Rb2Hg6S7 has a 1.55 eV gap. With a gap of approximately 2.2 eV, SnS2 is a semiconductor. How wide is the gap in Li6PS5I? It's 3.91 eV. Take the gap of Tb4GaSbS9 to be 2.44 eV.